Table 2. Band gap of some solids
Material	Eg (eV)
BiMnO₃	0.9
PdCoO₂	0
Bi(BO₂)₃	4.55
Ga₂O₃ (β)	4.85